{"formula": "MgB2 (P6/mmm, polycrystal): Solid solubility limit of Ag on the Mg site of MgB2 made by solid-state reaction, as x in Mg1-xAgxB2 (approximate; percent of Mg sites)", "source": "measured", "value [% of Mg sites]": 0.5}